Sr2CuO3 is known to have a bandgap of 1.5 eV.

E_g(ScCuCa0.01O2) = 3.91 eV.